For bismuth disulfide (BiS2), the band gap is 1.1 eV.

Another example is Cs2BiAgCl6, with a band gap of 2.77 eV.

Bismuth triiodide (BiI3) has a wider band gap (1.7 eV) than KBi3S5 (1.26 eV).

U3Bi4Ni3 is a narrow-gap material whose band gap is 0.1 eV.

BiCuSO's band gap is 1.07 eV.